The gap of Ge(BiTe₂)₂ (0.2 eV) is narrower than that of Ga₂SeTe₂ (1.27 eV).